The band gap is 1.49 eV for Al0.8Ga0.2Sb, 0 eV for LaAgSb₂, 0.1 eV for ErNi0.96Sb, 0 eV for ScGa₃, 0 eV for Sc and 0 eV for ScGe₂.